Values from experiment

Researchers measured Sn (Fd-3m, at low temperatures, by magnetoreflection) and found that its gap (negative if inverted) is -0.413 eV.